Ba3Lu4O9 is an insulator with a band gap of about 5.64 eV.

The valence and conduction bands of lutetium vanadate (LuVO4) are separated by 3.8 eV.

The band gap of Ir4Lu5Si10 is 0 eV, as it is metallic.

Lu3NbO7 is a wide-gap material with a band gap of 3.8 eV.

LuCoC2 is a metal (Eg = 0 eV).

Lutetium(III) phosphate (LuPO4) has a 8.27 eV band gap.

What is the band gap of lutetium nickel borocarbide (LuNi2B2C)? It has none, as it is a metal.

The conduction band of Lu0.5Tm0.5VO4 lies approximately 3.66 eV above its valence band.

For La3LuSe6, Eg = 1.26 eV.

For lanthanum lutetium oxide (LaLuO3), Eg = 5.6 eV.